| Compound | Band gap (eV) |
|---|---|
| Cu2Ga2.4ZnS5.6 | 2.3 |
| CuNbN2 | 1.3 |
| CuAl0.5Ga0.5Se2 | 2.21 |
| NaCu2O2 | 2.25 |